Some typical values of the band gap are 0 eV for U₂RhIn₈, 0 eV for UIrGe, 0 eV for UPb₃, 0 eV for UPdIn, 0 eV for U₃Sb₄Rh₃ and 0 eV for U₃Ir.